Laboratory data

Experiment gives LiH (Fm-3m, elastic, 300 K) a Debye temperature of 1083 K.
Experiment gives LaS (Fm-3m, calorimetric) a Debye temperature of 276 K.
Experiments find that Hf0.943Zr0.057N0.97O0.01 (Fm-3m, calorimetric) has a Debye temperature of 484 K.
Experiments find that Mg3Sb1.99Te0.01 (P-3m1, elastic) has a Debye temperature of 228 K.
Experiments find that Au (Fm-3m) has a Debye temperature of 162.3 K.
Experiment gives NaBr (Fm-3m, from elastic constants at 4.2 K) a Debye temperature of 225 K.
Experiments find that YB2C2 (P4/mbm, polycrystal, calorimetric) has a Debye temperature of 680 K.
Experiment gives Ti2SC (P63/mmc, ceramic, hexagonal 211 MAX phase, calorimetric) a Debye temperature of 765 K.